Band-gap energy
- Ge10Ir4Lu5: 0 eV
- cobalt orthogermanate (Co2GeO4): 3.16 eV
- CsSmGeSe4: 2.2 eV
- Ge2Ir2La: 0 eV
- Cu0.68Ga0.64Ge0.35S2: 2.3 eV
- CsLaGeS4: 3.6 eV
- YCr6Ge6: 0 eV
- SrGe3: 0 eV
- Li2CdGeS4: 3.15 eV
- germanium diselenide (GeSe2): 2.5 eV